Cu3NbS3.4Se0.6
Gap: 2.44 eV

AgCd₂GaSe₄
Gap: 1.7 eV

AgInGeSe₄
Gap: 1.58 eV

CuSe₃Br
Gap: 2.0 eV

K₂EuGeSe₅
Gap: 1.84 eV

PbSe
Gap: 0.27 eV

K₃AgSn₃Se₈
Gap: 1.8 eV

Rb₃Cu₈Se₆
Gap: 0 eV

K(NiSe)₂
Gap: 0 eV

Li0.2Na0.8AsSe2
Gap: 1.57 eV